What is the forbidden gap of SrPt2? It has none, as it is a metal. What is the forbidden gap of SrPt4Ge12? It has none, as it is a metal. SrCu2Sb2 has a forbidden gap of 0 eV. It is a metal. RhSn2 has no forbidden gap: it is a metal. Cs2SnP2Se6 (E_g = 2.06 eV) is a semiconductor. Mg2SnS4 is a semiconductor whose forbidden gap is 2.05 eV.